How wide is the band gap in CaV2O4? It's 0.07 eV.

V3AsN is metallic, so its band gap is 0 eV.

KV3Sb5 is a metal, with no band gap.

NdVO4 (zircon) possesses a band gap of approximately 3.72 eV.

Consider VOCl, which has a band gap of 2.0 eV.

YbV2BiO8 is a semiconductor whose band gap is 2.6 eV.